BaRh2B2 (I4/mmm) by measurement -> unit cell c = 11.25 Å
C14H18Br2I2N2 (P-1, 120 K) by measurement -> unit cell a = 7.58 Å, b = 8.26 Å, c = 8.58 Å